| composition | value [1e6 erg/cm3], experimental |
|---|---|
| MnN (I4/mmm, film, 295 K): Magnetic anisotropy constant at room temperature of antiferromagnetic MnN compressed biaxially in the (001) plane to a = 4.09 A, c/a = 1.04 (about 4% compression; bulk c/a is about 0.98). It is the magnitude in the compressed film, the highest among films 15-30 nm thick (thinner ones gave less at the same c/a), not a change from unstrained MnN, which was not measured | 6.3 |